TaFe2 is a metal ($E_g$ = 0 eV). The conduction band of PbFe12O19 lies about 2.3 eV above its valence band. Fe5SiB2 is a metal, with no gap. With a gap of approximately 2.3 eV, GeFe2O4 is a semiconductor.